How wide is the band gap in KSrCO3F? It's about 6.36 eV. KTa0.5Nb0.5O3 is a wide-gap material whose band gap is approximately 3.6 eV. With a band gap of 4.0 eV, NaTaO3 is a wide-gap material. Consider ZnSb2O6, which has a band gap of about 3.38 eV. K4Nb6O17 ($E_g$ = 3.3 eV) is a wide-gap material. How wide is the band gap in NaNbO3? It's 3.4 eV.